Ti0.993V0.007O2 possesses a band gap of 3.18 eV. Ti(SnO2)2 is a semiconductor with a band gap of 1.5 eV. TiAl3 is a metal, with no band gap. GeIrTi has no band gap: it is a metal. YTiO3 possesses a band gap of around 1.0 eV. Ni0.3333TiS2 is a metal, with no band gap.